Values from experiment

compound, source, value [kbar]
"BaO (Fm-3m, 295 K): Upper end of the approximate pressure range (110 to 180 kbar) over which rocksalt BaO transforms reversibly at room temperature, ending in the tetragonal PH4I-type (P4/nmm) phase", measured, 180
"SmS (Fm-3m, rocksalt, black to gold isostructural transition, 300 K): first-order isostructural valence transition, black (semiconductor) to gold (metal)", measured, 6.5
"NaHO (Cmcm, powder): Pressure, on compression at room temperature, of the first-order transition of layered NaOH (Cmcm at ambient pressure) to its denser high-pressure phase. The source does not name the product; the pressure matches that of phase V (Pbcm)", measured, 10
"LiLuF4 (I41/a): Pressure above which tetragonal scheelite LiLuF4 (I41/a) doped with 1.5 at.% Pr is seen to transform on compression to the fergusonite structure (C2/c), lowering the Pr site symmetry from S4 to C2", measured, 100